With a band gap of 2.62 eV, Cs₂SnI₂Cl₂ is a semiconductor.

Te₂I exhibits a band gap of 0.69 eV.

CrI₃'s band gap is about 1.2 eV.

Sn(IO₃)₄ has a 3.96 eV band gap.

SnI₂(O₃F)₂ has a 4.08 eV band gap.

Cs₃Cu₂I₅ exhibits a band gap of about 3.8 eV.

AgH₃C₄IN possesses a band gap of 2.92 eV.

The band gap in LiI amounts to 6.1 eV.

Take the band gap of I to be approximately 1.3 eV.

Consider HgI, which has a band gap of about 2.37 eV.